Measured properties

composition	heat capacity (measured) [J/(mol K)]
KOH (P21/m, powder, 298.15 K)	69
Pd4S (P-421c, 298.15 K)	120
C6H5NO2 (C2/c, 298.15 K)	144
Sm2CuO4 (I4/mmm, 298 K)	152